NaSnP
Band gap: 0.95 eV

ScV0.3P0.7O4
Band gap: 3.94 eV

EuNi2P4
Band gap: 0 eV

BaPS3
Band gap: 4.3 eV

NiPS3
Band gap: 1.6 eV

Zn3Pb3TeP2O14
Band gap: 4.9 eV

LiCdP
Band gap: 1.3 eV

As0.19P0.81
Band gap: 0.2 eV

Eu3In2P4
Band gap: 0.5 eV

BaTi(PO4)2
Band gap: 3.8 eV